Measured properties

Q: What saturation moment per atom has been measured for EuZn2P2 (P-3m1, trigonal CaAl2Si2-type, 2 K)?
A: 1.36 μB.

Q: What saturation moment per atom has been measured for Tm0.5Dy0.5Al2 (Fd-3m, 2 K)?
A: 2.723 μB.

Task: give the experimental result for CoSnRh2 (I4/mmm).
Answer: saturation moment per atom 0.61 μB

Q: What saturation moment per atom has been measured for YFe10V2 (I4/mmm, 4.2 K)?
A: 1.223 μB.

Task: give the experimental result for EuFe4As12 (Im-3, powder, filled skutterudite, 2 K).
Answer: saturation moment per atom 0.2647 μB

Task: give the experimental result for Nd3Co11B4 (P6/mmm).
Answer: saturation moment per atom 0.6567 μB

Q: What saturation moment per atom has been measured for Mn0.4833Fe0.4833Ga0.3333 (P63/mmc, 5 K)?
A: 0.9924 μB.

Task: give the experimental result for Ni0.928Cr0.072 (Fm-3m, 5 K).
Answer: saturation moment per atom 0.2408 μB

Q: What saturation moment per atom has been measured for Fe5PB2 (I4/mcm, tetragonal Cr5B3-type)?
A: 1.075 μB.

Q: What saturation moment per atom has been measured for Rh2CoSb (I4/mmm, tetragonal D0_22 Heusler, 2 K)?
A: 0.65 μB.

Task: give the experimental result for DyNi5Ge3 (Pnma, orthorhombic YNi5Si3-type, along b, 1.8 K).
Answer: saturation moment per atom 1.022 μB

Q: What saturation moment per atom has been measured for GdNi3 (R-3m, polycrystal, 2 K)?
A: 1.655 μB.

Task: give the experimental result for Mn0.5Al0.5Ni3 (Pm-3m).
Answer: saturation moment per atom 0.465 μB

Q: What saturation moment per atom has been measured for TbCo2B2C (Immm, orthorhombically distorted borocarbide, 2 K)?
A: 1.267 μB.

Task: give the experimental result for CuCr2Se4 (Fd-3m).
Answer: saturation moment per atom 0.7157 μB

Q: What saturation moment per atom has been measured for FePt (P4/mmm)?
A: 1.7 μB.